The energy gap is 3.8 eV for Tb2O3, 0 eV for Tb, 0 eV for TbB12, 0.92 eV for Ba2TbBiO6, 0 eV for Tc2Zr and 0 eV for Mo3Tc.